{"formula": "Ti2AlN (P63/mmc, polycrystal, 97% dense, load 10 N)", "source": "lab-measured", "Vickers hardness [GPa]": 4}